NbRe
Gap: 0 eV

La4Re6O19
Gap: 0 eV

Mo2Re
Gap: 0 eV

Re24Sc5
Gap: 0 eV

Re2B
Gap: 0 eV

Re7B3
Gap: 0 eV

ReBe22
Gap: 0 eV

Bi3Re3O11
Gap: 0 eV

Re2Y
Gap: 0 eV

rhenium disilicide
Gap: 0.13 eV